The valence and conduction bands of TaIrSn are separated by 2.4 eV.

For TaAl, the band gap is zero.

LaMg0.6667Ta0.3333O3 is a wide-gap material. Its band gap is 4.6 eV.

Ta3Pb is a metal, with no band gap.

Consider SrBi2Ta2O9, which has a band gap of 4.0 eV.

How wide is the band gap in SbTaO4? It's approximately 3.7 eV.